Energy gap
- Na8Eu2(Ge2S6)2: 2.15 eV
- FeGeU: 0 eV